For C3H7NO2S, E_g = 4.68 eV. How wide is the gap in V2PO5? It's 0.48 eV.